Eg(TlFeTe2) = 0.42 eV.

TlGaSnSe4 possesses a band gap of around 1.95 eV.

Y0.667Cu3Ti4O12 (Eg = 1.8 eV) is a semiconductor.

It takes about 0.38 eV to lift an electron across the band gap of Gd4Ti(SeO)4.

With a band gap of around 1.38 eV, Cs2TiI2Br4 is a semiconductor.

With a band gap of 3.29 eV, KTiAsO5 is a wide-gap material.

Zn2TiO4 has a band gap of around 3.44 eV.

For Ti2GeC, the band gap is zero.

Bi12TiO20 exhibits a band gap of around 3.1 eV.

What is the band gap of TiNi2Sn? It has none, as it is a metal.